Take the bandgap of Cs₂Cd₃Te₄ to be 2.45 eV.

Cd₃PCl₃'s bandgap is around 2.7 eV.

The accepted value for the bandgap of Ag₂CdSiS₄ is 2.56 eV.

The valence and conduction bands of Cd₅Te₄Se are separated by around 1.43 eV.

CdP₄ is a semiconductor whose bandgap is 1.0 eV.

For Hg0.8Cd0.2Te, $E_g$ = 0.17 eV.

CdCr₂Se₄'s bandgap is about 1.3 eV.

The bandgap in CsCdBr₃ amounts to approximately 4.1 eV.

MnCd₄Te₅ has a bandgap of 1.72 eV.

Consider Rb₂CdP₂Se₆, which has a bandgap of approximately 2.58 eV.